The band gap is 4.43 eV for BiB2O4F, 1.6 eV for KBiFe2O5, 0.98 eV for La0.92Bi1.08S3, 2.02 eV for C18H42Bi2I9N3, 3.49 eV for BiGaTeO6, 0 eV for Bi2Pt, 0 eV for BiRh, 5.35 eV for LaOBr, 1.95 eV for Ag6PS5Br and 1.88 eV for Cs2PtBr6.